As measured, LiTl (Pm-3m, 293 K) is found to have a formation enthalpy of -53.55 kJ/mol. GdPt (Pnma, powder) was studied experimentally, and its formation enthalpy equals -218.6 kJ/mol. As measured, Zr2Ga (I4/mcm, powder) is found to have a formation enthalpy of -160.2 kJ/mol. Tl6SI4 (P4/mnc, at 298 K, by electromotive force measurements) was studied experimentally, and its formation enthalpy equals -595 kJ/mol.